Se (hexagonal) is a semiconductor whose energy gap is 1.8 eV.

Another example is GaTe0.65Se0.35, with an energy gap of around 1.8 eV.

NdMo6Se8 is metallic, so its energy gap is 0 eV.

The accepted value for the energy gap of LiEuPSe4 is 2.0 eV.

Lanthanum monoselenide is metallic, so its energy gap is 0 eV.

The valence and conduction bands of Ag6HgSiSe6 are separated by 1.0 eV.

Li5GaSe4 (E_g = 3.2 eV) is a wide-gap material.

KPAuSe3's energy gap is 1.93 eV.

The energy gap of Ba2Cr4GeSe10 is 0.64 eV.

The conduction band of Ga2.5As1.5Se1.5 lies 1.6 eV above its valence band.